The accepted value for the bandgap of Cs3Bi1.34Sb0.66Br9 is 2.49 eV. How wide is the bandgap in Tl2TeBr6? It's 2.06 eV. It takes 2.2 eV to lift an electron across the bandgap of Cs2TeBr6. The accepted value for the bandgap of CsHgBr3 is about 3.0 eV. BiTeBr possesses a bandgap of 0.62 eV. K2TeBr6 is characterized by a bandgap of around 2.17 eV. Te2Br is a semiconductor whose bandgap is about 0.6 eV. With a bandgap of approximately 2.58 eV, C16H22Br6F2N2Sn is a semiconductor. Cs4PbBr6 possesses a bandgap of 3.9 eV. For CuAlBr2Cl2, $E_g$ = 4.39 eV.